Co4(CO)12 (Pccn, 298 K) by measurement -> formation enthalpy -1845 kJ/mol